Values from experiment

- CeCoSi (P4/nmm, powder): temperature slope of lattice constant a, da/dT, from about 100 to 300 K at ambient pressure: value (measured) 7.7 1e-5 A/K